Some typical values of the band gap are 0 eV for SrNi2As2, 0.27 eV for tantalum nickel sulfide (Ta2NiS5), 0 eV for LaNiAl and 0.1 eV for ErNi0.96Sb.